{"formula": "ZnSe (F-43m, 295 K): Approximate decrease of the band gap of ZnSe1-xOx at 295 K per 1% of Se atoms replaced by O, for x from 0 to 0.0135 (positive means the gap narrows)", "source": "lab-measured", "value [eV per % O]": 0.1}